Laboratory data

Fe (Im-3m): Measured mean magnetic moment per atom (Fe and Pd averaged) of bcc Fe with 9 at.% Pd; the total, not a change; measuring temperature not stated | lab-measured | value 2.26 muB per atom
CoPt3 (Pm-3m): Net magnetic moment of ferromagnetic, chemically ordered (L1_2) CoPt3, averaged over all atoms, Co and Pt (a quarter of the moment per formula unit) | lab-measured | value 0.7 muB per atom